Table 1. Band-gap energy of some solids
Material	Eg (eV)
In3GaAs4	0.57
GaFeO3	2.7
Al0.8Ga0.2Sb	1.49
lithium gallium disulfide	4.15
PbGa2S4	2.38
GaHf2	0